Cesium hexabromotellurate (Cs₂TeBr₆)'s band gap is about 2.2 eV. Hg₃Se₂Br₂ possesses a band gap of 2.22 eV.